The conduction band of CsIn0.33W1.67O6 lies approximately 3.5 eV above its valence band.

The band gap of CsMg0.25W1.75O6 (3.5 eV) is narrower than that of CsNdNb2O7 (3.64 eV).

What is the band gap of Cs2SnAs2Se9? It is approximately 1.45 eV.